The band gap of LiCu3TiSe4 is 1.86 eV.

The band gap is 3.1 eV in Bi3TiNbO9, against 2.8 eV in CdTiO3.

Ti0.9688V0.0312O2 (E_g = 3.22 eV) is a wide-gap material.

What is the band gap of Ti3S? It has none, as it is a metal.

With a band gap of 3.08 eV, Ti0.99Cu0.01O2 is a wide-gap material.